With a bandgap of approximately 2.45 eV, Na2FeH4C5(N2O)3 is a semiconductor. BaFe1.79Se3 is a narrow-gap material. Its bandgap is 0.3 eV. What is the bandgap of iron monostannide? It has none, as it is a metal. FeBe2 is a metal (Eg = 0 eV). PbFe2Te4 exhibits a bandgap of 0.55 eV. For Fe3Sc2Si5, the bandgap is zero.